Consider Tl2SnTe5, which has a bandgap of 0.25 eV. BaSn2S5 has a wider bandgap (2.35 eV) than Ge0.946Sn0.054 (0.61 eV). YbNiSn is a metal (E_g = 0 eV). SnS1.7Se0.3 has a bandgap of 1.87 eV. Another example is Li2CdSnS4, with a bandgap of 3.26 eV.